Experimental results

composition, source, unit cell
Ti1.02Cr1.86Mo0.12 (Fd-3m), experimental, a = 6.951 Å
NiRh2Se4 (C2/m), experimental, 17.75 Å³ per atom
"C2H3O2N4 (Fdd2, 295 K)", experimental, "a = 14.402 Å, b = 27.795 Å, c = 4.152 Å, 9.44 Å³ per atom"
"KAl9O14 (P21/c, 298 K)", experimental, 10.78 Å³ per atom
PBr2N (P42/n), experimental, "a = 11.187 Å, c = 6.189 Å, 24.20 Å³ per atom"
"EuMnBi2 (I4/mmm, tetragonal SrMnBi2-type, 3 K)", experimental, a = 4.512 Å
"C8H7NO3 (Pc, 293 K)", experimental, 9.68 Å³ per atom
CsIn3 (I-4m2), experimental, "a = 7.047 Å, c = 16.803 Å"
"CeRuSn (C2/m, monoclinic, tripled CeCoAl-type superstructure, 120 K)", experimental, "a = 11.566 Å, b = 4.748 Å, c = 15.229 Å"
"Pt0.961Bi0.039 (Fm-3m, film, 4 nm)", experimental, a = 3.956 Å
"CdHC2O3 (P21/c, 291 K)", experimental, 11.35 Å³ per atom
EuZn5 (P6/mmm), experimental, "a = 5.454 Å, c = 4.285 Å, 18.40 Å³ per atom"